Energy gap
- krypton: 11.61 eV
- LaFePO: 0 eV
- LaCo₉Si₄: 0 eV
- La₃GaS₅O: 2.3 eV